{"formula": "LiF (Fm-3m, relative to CFCl₃, by magic-angle-spinning NMR, for F)", "source": "experimental", "NMR chemical shift [ppm]": -204}
{"formula": "CaCrO4 (I41/amd, relative to aqueous CaCl₂, by solid-state NMR, on a powder, for Ca)", "source": "experimental", "NMR chemical shift [ppm]": -65}
{"formula": "Li2CO3 (C2/c, relative to tetramethylsilane, by magic-angle-spinning NMR, on a commercial reagent, for C)", "source": "experimental", "NMR chemical shift [ppm]": 168}
{"formula": "SrO (Fm-3m, relative to aqueous SrCl₂, by strontium-87 NMR, for Sr)", "source": "experimental", "NMR chemical shift [ppm]": 341}